Mg₂SnS₄ is characterized by a band gap of 2.05 eV.

Cu₂HgSnS₄ ($E_g$ = 0.9 eV) is a semiconductor.